La3Sn5 is a metallic conductor, and has no forbidden gap.

The forbidden gap in LaBiSSeO amounts to about 0.5 eV.